AlFe is a metal ($E_g$ = 0 eV). What is the forbidden gap of TiOF2? It is approximately 2.97 eV.